Table 3. Bandgap of some solids
Material	$E_g$ (eV)
Cs3Sb1.48Bi0.52Cl9	2.83
CsPbBr1.8Cl1.2	2.53
CsZnYSe₃	2.41
Cs₂UCl₆	3.17
Cs₄PbI₆	3.38
CsZn0.25W1.75O6	3.5